For Cs3Sb1.48Bi0.52Cl9, the bandgap is around 2.83 eV. The bandgap of CsCdGdSe3 is 2.6 eV. CsBr is known to have a bandgap of 7.3 eV. How wide is the bandgap in CsCdCl3? It's approximately 4.75 eV. The accepted value for the bandgap of CsEuAsS3 is around 2.0 eV. Cs2LiYCl6 has a 7.5 eV bandgap.